Pd2ZrIn
Bandgap: 0 eV

Ag2In2SiSe6
Bandgap: 1.68 eV

Ba2InO3F
Bandgap: 4.28 eV

AgInO2
Bandgap: 1.92 eV

CePd2In
Bandgap: 0 eV

AgInSe2
Bandgap: 1.23 eV